Some typical values of the forbidden gap are 1.76 eV for SrPbO3 and 1.2 eV for Ca2FeOsO6.